| Crystal | $E_g$ (eV) |
|---|---|
| ThSO | 2.22 |
| Ir₅Th | 0 |
| Ir₂Si₂Th | 0 |
| CuTh₂ | 0 |
| C₂CoTh | 0 |
| thorium nitride chloride (ThNCl) | 3.79 |
| thorium | 0 |
| Li₂Nd₂Ti₃O₁₀ | 3.65 |
| Nb0.875Ti0.125 | 0 |
| CeTi₂O₆ | 2.7 |